Reported measurements

MoPt2 (Immm): Pt-on-Mo antisite fraction (share of the Mo 2a sites held by Pt; 0 in the ideal crystal) in Mo-rich MoPt2 with 63.87 at.% Pt, equilibrated at 1623 K; in the same sample Mo holds 0.065 of the Pt 4g sites by measurement -> value 0.0465 fraction of Mo (2a) sites occupied by Pt